Table 6. Energy gap of some solids
Material	E_g (eV)
CaFeSeO (Pnma)	1.83
LaFe0.5Mo0.5O3	2.03
Al8Fe4Np	0
PbFe0.5Nb0.5O3	2.67